Experimental results

## Au (Fm-3m, 0 K)
Experimental results
elastic constant C44: 45 GPa